Bandgap
- tungsten(VI) oxide: 2.7 eV
- CsZn0.25W1.75O6: 3.5 eV